Pr₃WO₆Cl₃ is a wide-gap material with a bandgap of 3.34 eV.

Take the bandgap of Cs2SnCl5.77Br0.23 to be around 4.63 eV.

The bandgap in Cs₂FeAgCl₆ amounts to about 1.55 eV.

C₁₆H₂₄Br₂Cl₂CuN₂ is known to have a bandgap of about 2.09 eV.

For CsSnCl₃, E_g = 2.8 eV.

Hg₃AsS₄Cl exhibits a bandgap of 2.41 eV.

E_g(Sr₃Fe₂Cl₂O₅) = 2.2 eV.

How wide is the bandgap in RbPb₂Cl₂Br₃? It's 3.62 eV.

Nb₃Se₅Cl₇ exhibits a bandgap of around 1.49 eV.

KCl has a bandgap of 8.5 eV.